Table 6. Band gap of some solids
Material	Eg (eV)
CuInS0.4Se1.6	0.99
HgTlS2	1.28